What is the band gap of Cd2BiVO6? It is 2.78 eV. V3Al is a metallic conductor, and has no band gap. VB is a metallic conductor, and has no band gap. For V5Al8, the band gap is zero. What is the band gap of V? It has none, as it is a metal. Ca5Mg4(VO4)6 is known to have a band gap of about 2.59 eV. ErV2BiO8 exhibits a band gap of 2.63 eV. Another example is YVO3, with a band gap of 1.7 eV. What is the band gap of OsV3? It has none, as it is a metal. The band gap of CuV2S4 is 0 eV, as it is metallic.